TbCrO3
Band-gap energy: 3.27 eV

Tb
Band-gap energy: 0 eV